For CrBe12, the energy gap is zero. The energy gap in Zn0.59Be0.41Se amounts to approximately 3.64 eV.